Li₂SrTa₂O₇ has a band gap of 3.9 eV.

Sr₂SnS₃F₂ has a band gap of 3.06 eV.